In2O3(ZnO)3
Band gap: 2.6 eV

Na2ZnSnS4
Band gap: 3.1 eV

Zn0.88Mn0.12Te
Band gap: 2.32 eV

CsZnYSe3
Band gap: 2.41 eV